Experimental results

- Si3N4 (P31c, powder, 298.15 K): formation enthalpy (experimental) -828.7 kJ/mol
- ThRu2 (Fd-3m, give or take 0.017, by direct synthesis calorimetry): formation enthalpy (experimental) -86.5 kJ/mol
- VF4 (P21/c, 298 K): formation enthalpy (experimental) -1412 kJ/mol
- CuAsS (Pnma, 298 K): formation enthalpy (experimental) -64.11 kJ/mol
- Ca3N2 (Ia-3, 298 K): formation enthalpy (experimental) -431 kJ/mol
- K2CrO4 (Pnma, 298 K): formation enthalpy (experimental) -1390 kJ/mol
- MnO (Fm-3m, powder): formation enthalpy (experimental) -385.2 kJ/mol
- MgH14SO11 (P212121, 298.15 K): formation enthalpy (experimental) -3389 kJ/mol
- MnSe (Fm-3m, powder): formation enthalpy (experimental) -160 kJ/mol
- ThO2 (Fm-3m, 298 K): formation enthalpy (experimental) -1226 kJ/mol
- FeS2 (Pa-3, give or take 0.021, by drop solution calorimetry): formation enthalpy (experimental) -175 kJ/mol
- Ca2SiO4 (Pnma, powder, 298 K): formation enthalpy (experimental) -2316 kJ/mol
- ZrPd3 (P63/mmc, powder): formation enthalpy (experimental) -337.6 kJ/mol
- Ni2MnAl (Pm-3m): formation enthalpy (experimental) -128 kJ/mol
- MgCu2 (Fd-3m, powder): formation enthalpy (experimental) -34.79 kJ/mol
- BaH2I2O7 (C2/c): formation enthalpy (experimental) -1322 kJ/mol